The forbidden gap is 1.88 eV for Rb2CuCl2Br2 and 0.37 eV for triniobium octabromide (Nb3Br8).